Experimental results

compound, source, unit cell
"PbTiO3 (I4/m, powder, 293 K)", measured, "a = 12.385 Å, c = 3.82 Å"
"C6H10Cl4N4Pt (P-1, powder, 293 K)", measured, c = 7.333 Å
Li2MnO2 (P-3m1), measured, "a = 3.195 Å, c = 5.303 Å, 9.38 Å³ per atom"
"ErNiSb (F-43m, polycrystal)", measured, a = 6.267 Å